BaGe3 is metallic, so its gap is 0 eV. It takes about 0.79 eV to lift an electron across the gap of Mg2Ge0.2Si0.8. The gap of V11Ge8 is 0 eV, as it is metallic. Take the gap of Ca3Al2Ge3O12 to be about 6.0 eV.